Some typical values of the forbidden gap are 2.28 eV for Cu0.645Ga0.615Ge0.38S2 and 4.13 eV for lithium orthothiogermanate.